Laboratory data

composition	value (measured) [GPa]
GaN (P63mc): Pressure at which wurtzite GaN transforms to the rocksalt structure on compression	52.2